| Compound | Band gap (eV) |
|---|---|
| Tl₂TeBr₆ | 2.06 |
| Pr₂TeO₂ | 2.6 |